Reported measurements

Sc2Co3Si (P63/mmc) was studied experimentally, and its unit cell equals a = 4.945 Å, c = 7.91 Å.